Hg3AsS4Cl
Bandgap: 2.41 eV

vanadium monoarsenide
Bandgap: 0 eV

barium manganese arsenide (BaMn2As2)
Bandgap: 0.86 eV

magnesium arsenide
Bandgap: 2.6 eV

Mn3As2H26S8N10
Bandgap: 2.46 eV

zinc monoarsenide (ZnAs)
Bandgap: 0.9 eV